NaVO₃
Gap: 3.1 eV

NaSnAs
Gap: 0.65 eV

NaCu₅S₃
Gap: 0.49 eV

Na₂ZnSn₂S₆
Gap: 2.71 eV